Sr2RuO4 (I4/mmm, tetragonal layered perovskite, 4 K): uniaxial stress along [100] at the Lifshitz transition (negative = compression), Sample 2, independent force calibration | measured | value -0.8 GPa
PbS (Fm-3m, powder): Hydrostatic pressure at which rock-salt PbS begins to transform to its orthorhombic high-pressure phase, on compression | measured | value 2.5 GPa
BiTeI (P3m1, powder, hexagonal layered polar ambient-pressure phase, 300 K): structural transition from the ambient-pressure P3m1 phase to a second high-pressure structure | measured | value 8 GPa
Fe (Im-3m, bcc (alpha) to hcp (epsilon), 300 K): alpha-Fe to epsilon-Fe | measured | value 13 GPa
Rb2S (Fm-3m, powder, 295 K): Onset pressure of the second transition met on compressing initially antifluorite Rb2S at room temperature, from the intermediate anticotunnite (Pnma) phase to the hexagonal Ni2In-type (P63/mmc) phase; the change is gradual, from 2.6 to about 4.5 GPa | measured | value 2.6 GPa
TaPbSe2 (P-6m2, 295 K): Hydrostatic pressure at which the ambient P-6m2 phase of PbTaSe2 undergoes a first-order structural transition near room temperature, to a phase of shorter c and slightly smaller volume, approximate | measured | value 0.12 GPa
Os (P63/mmc, powder, 300 K): Volume compression under hydrostatic pressure, as the zero-pressure isothermal bulk modulus K0 = -V dP/dV of a third-order Birch-Murnaghan fit to cell volumes from 0 to 75 GPa at 300 K (K0' = 3.97, V0 = 27.949 A3 per cell); positive means the volume shrinks with pressure | measured | value 410.9 GPa
Bi2O3 (P21/c, powder): Pressure at which α-Bi2O3 is seen to have turned amorphous (Bragg peaks lost) on quasi-hydrostatic compression in argon at room temperature | measured | value 22.2 GPa
CaAlSi (P-6m2): Approximate applied pressure (compression in a pressure cell, not biaxial strain) at which 1H-CaAlSi becomes structurally unstable, from preliminary unpublished X-ray measurements | measured | value 9 GPa
Ce2RhIn8 (P4/mmm, powder, alternating CeRhIn5 and CeIn3 layers): antiferromagnetic to paramagnetic quantum critical point, extrapolated from NQR line broadening | measured | value 1.36 GPa
PbSe (Fm-3m, powder, 150 K): Phase stability: pressure at which rock-salt PbSe begins to transform to the orthorhombic high-pressure phase (PbSe-II) on compression at 150 K, from the first appearance of its Bragg peaks | measured | value 4.18 GPa
GaN (P63mc): Bulk modulus of the high-pressure rocksalt phase of GaN (uncertainty 28 GPa), against 187(7) GPa for the wurtzite phase of the same bulk-crystalline sample | measured | value 208 GPa